| Crystal | E_g (eV) |
|---|---|
| NbRh | 0 |
| PbBi2Nb2O9 | 2.88 |
| LaNb3O9 | 3.22 |
| Nb3B4 | 0 |
| GdNbO4 | 4.93 |
| NbC0.5 | 0 |
| Nd2S3 | 2.65 |
| RbNdTa2O7 | 4.54 |
| NdTe2 | 0.48 |
| B4NdRh4 | 0 |